Reported measurements

Experiment gives CrP (Pnma, 298.15 K) a formation enthalpy of -124.2 kJ/mol. Experiment gives ZnCl2 (Pna21, at 298 K) a formation enthalpy of -415.1 kJ/mol. Experiments find that CdO (Fm-3m, 298 K) has a formation enthalpy of -258.4 kJ/mol. Experiments find that Ti2Ga (P63/mmc, give or take 0.015, by high-temperature direct synthesis calorimetry) has a formation enthalpy of -117 kJ/mol. Experiments find that CaHCl (P4/nmm, at 298 K) has a formation enthalpy of -504.2 kJ/mol. Experiment gives Li2ZrO3 (C2/c, 298 K) a formation enthalpy of -1762 kJ/mol. Experiment gives CaAg2 (Imma, KHg2 type) a formation enthalpy of -72.31 kJ/mol. Experiment gives Fe2SiO4 (Pnma, 298.15 K) a formation enthalpy of -1478 kJ/mol. Experiments find that NiHf (Cmcm, 298 K) has a formation enthalpy of -96.6 kJ/mol. Experiment gives ZrH2 (I4/mmm, 298 K) a formation enthalpy of -166.1 kJ/mol. Experiments find that Al2SiO4F2 (Pnma, powder, topaz, 298.15 K) has a formation enthalpy of -3084 kJ/mol. Experiments find that Cd3P2 (P42/nmc, 298 K) has a formation enthalpy of -120 kJ/mol. Experiments find that Pd0.85In0.15 (Fm-3m, 320 K) has a formation enthalpy of -32.56 kJ/mol. Experiments find that Ag3AsS3 (R3c, powder, 298 K) has a formation enthalpy of -121.4 kJ/mol. Experiments find that HfAl1.2Zn1.8 (Pm-3m, 300 K) has a formation enthalpy of -166.8 kJ/mol. Experiments find that Al2Si2H4O9 (Cc, powder, 298 K) has a formation enthalpy of -4104 kJ/mol.